The bandgap of Ta3Al is 0 eV, as it is metallic. Sr2TaInO6's bandgap is 3.84 eV. Ta5Ge3 is metallic, so its bandgap is 0 eV. The bandgap of NiTa3S6 is 0 eV, as it is metallic.